Table 8. Band-gap energy of some solids
Material	$E_g$ (eV)
LiBiO3	1.63
LiGaSe2	3.57
LiTaO3	4.7
Li6PS5Cl	3.88
Li3CuO3	0.88
Li2In2SiSe6	2.54
LiEuPSe4	2.0
Li2ZnGeS4	4.07
LiB3O5	7.78
Li5GaSe4	3.2